Beryllium sulfide possesses a band gap of approximately 5.5 eV. The accepted value for the band gap of Cd0.9Be0.1Te is about 1.72 eV.